The gap of cerium nickel borocarbide is 0 eV, as it is metallic. The gap of BC₂N is around 2.0 eV. BiB₂O₄F is a wide-gap material. Its gap is approximately 4.43 eV. Yttrium aluminum borate has a 7.5 eV gap. Another example is La₂CaB₁₀O₁₉, with a gap of 8.3 eV. The gap of LuRuB₂ is 0 eV, as it is metallic. Consider indium(III) borate, which has a gap of approximately 5.3 eV. Gold monoselenide is characterized by a gap of 0.6 eV. It takes approximately 1.11 eV to lift an electron across the gap of Rb₂Au₂I₆. Ti₃Au is metallic, so its gap is 0 eV.